The conduction band of CuAlBr2Cl2 lies approximately 4.39 eV above its valence band. For Al4SiC4, $E_g$ = 2.5 eV. For Er2Al3Si2, the energy gap is zero. AgAlSe2 has a wider energy gap (2.55 eV) than FeGa2.466Al0.534 (0.35 eV). AlNb2 is a metal ($E_g$ = 0 eV).